Cs2Au2Br6 is a semiconductor whose band gap is around 1.6 eV.

What is the band gap of CsPb2Cl1.77Br3.23? It is about 3.91 eV.